Values from experiment

Sr2ZnO2Cu2Se2 (I4/mmm, tetragonal Sr2Mn3Sb2O2 type, 100 K) | experimental | unit cell a = 4.056 Å, c = 18.273 Å
Ba3Ta2Se9 (P21/c, 273 K) | experimental | unit cell 28.37 Å³ per atom